Some typical values of the energy gap are 2.93 eV for Ba2TeO, 10.59 eV for BaF2, 3.8 eV for BaTi(PO4)2 and 4.9 eV for BaZr0.999Bi0.001O3.